What is the band gap of Tl₂In₂SeS₃? It is about 2.19 eV. CePd₂In is a metal ($E_g$ = 0 eV). Consider InSb₂S₄Cl, which has a band gap of 1.8 eV. UPd₂In has a band gap of 0 eV. It is a metal. V₃In has a band gap of 0 eV. It is a metal. Co₃In₂S₂ has a band gap of 0 eV. It is a metal.